What is the band gap of Rb2TeCl6? It is 2.38 eV. For RhTeCl, the band gap is 0.7 eV. The conduction band of HfNCl lies 3.5 eV above its valence band. What is the band gap of RbPb2Cl5? It is about 4.83 eV. What is the band gap of Bi12O15Cl6? It is about 2.54 eV. Cs2BiAgCl6 possesses a band gap of 2.77 eV.